| Compound | Band gap (eV) |
|---|---|
| Sr₂PbO₄ | 1.75 |
| AgPbBiTe₃ | 0.28 |
| PbS | 0.41 |
| PbTa₂V₂O₁₁ | 2.24 |
| PbO (tetragonal) | 1.9 |
| PbSeO₃ | 3.17 |